Reported measurements

compound	Vickers hardness (experimental) [GPa]
Au (Fm-3m)	0.245
Ta0.7Nb0.3C (Fm-3m, 95.7% dense, load 98 N)	14.7
PbS (Fm-3m, load 0.98 N)	0.579
MgSiN2Yb0.02O0.03 (Pna21, 98% dense, load 9.81 N)	18.3
TaTiNb (Im-3m, load 294 N, 295 K)	2.41
GdB6 (Pm-3m, polycrystal, 96.7% dense)	18.9
Ag3SbS3 (R3c, load 0.49 N)	1.41
Pt0.02Mo0.98 (Im-3m, load 9.81 N, 300 K)	3.85
NiSi (Pnma)	4
GeTe (R3m, polycrystal)	1.38
Y3Fe5O12 (Ia-3d)	11.8
Ag3AsS3 (R3c, load 0.196 N)	1.01
PbSO4 (Pnma, load 0.98 N)	1.04
Bi2S3 (Pnma, load 0.98 N)	1.37
Cr3B4 (Immm)	21.9
Cu2S (P21/c, polycrystal, load 0.1 N)	0.97
Ni0.908Cu0.092Al0.998 (Pm-3m, load 0.49 N)	3.59
Ag8GeS6 (Pna21)	1.081
FeCr2S4 (Fd-3m, load 0.98 N)	2.97
Sn1.03Te (Fm-3m, load 0.98 N)	0.643
Nb (Im-3m, polycrystal, load 9.81 N, 300 K)	0.373
MgB12C2 (Imma)	29.9
Ni2Si (Pnma, polycrystal, load 0.196 N)	6.08
Zr0.88Ti0.12N (Fm-3m, 98.96% dense, load 19.6 N)	15.17
PtAs2 (Pa-3, load 0.98 N)	10.8
PbS (Fm-3m, load 0.98 N)	0.735
Ta3W2C5 (Fm-3m, 99.7% dense)	16